Reported measurements

Experiment gives Sr3MoN4 (C2/c, 293 K) a unit cell of 18.7 Å³ per atom.
Experiments find that Ni0.2Cu0.8Co2S4 (Fd-3m, nanostructure) has a unit cell of a = 9.44 Å.
Experiments find that Sb2AuF12 (P-1) has a unit cell of a = 5.3 Å, b = 5.44 Å, c = 8.77 Å.
Experiments find that Hg0.934Ba2CuO4.11 (P4/mmm, 150 K) has a unit cell of a = 3.88 Å, c = 9.5 Å.
Experiments find that H3C6Br3N2 (Pca21, 173 K) has a unit cell of a = 7.8 Å, b = 7.11 Å, c = 15.64 Å, 15.5 Å³ per atom.
Experiment gives Al2Co3Si3O12 (Ia-3d) a unit cell of a = 11.46 Å, 9.4 Å³ per atom.
Experiments find that Zn2SiO4 (R-3) has a unit cell of a = 13.95 Å, c = 9.31 Å, 12.5 Å³ per atom.
Experiments find that H7C4NO (Pbca, 294 K) has a unit cell of a = 5.93 Å, b = 10.24 Å, c = 16.44 Å, 9.6 Å³ per atom.
Experiments find that MnNb3O6 (Immm, 298 K) has a unit cell of a = 6.53 Å, b = 7.11 Å, c = 10.14 Å, 11.8 Å³ per atom.
Experiment gives CuH9C4SCl (P21/c, 137 K) a unit cell of 9.7 Å³ per atom.
Experiment gives ErGeBiO5 (Pbca) a unit cell of a = 5.31 Å, b = 15.18 Å, c = 11 Å, 13.9 Å³ per atom.
Experiments find that NiAl2O4 (Fd-3m, nanostructure) has a unit cell of a = 8.06 Å.
Experiment gives Li3Sb (Fm-3m, powder) a unit cell of a = 6.59 Å.
Experiments find that Ge0.6Sn0.4Sb2Te4 (R-3m) has a unit cell of a = 4.27 Å, c = 41.31 Å.
Experiment gives LaNiO3 (R-3c, powder, 300 K) a unit cell of a = 5.45 Å, c = 13.14 Å.
Experiment gives Sr3Ir2O7F2 (C2/c, powder, fluorinated bilayer Ruddlesden-Popper, monoclinic) a unit cell of a = 24.21 Å, b = 5.45 Å, c = 5.51 Å.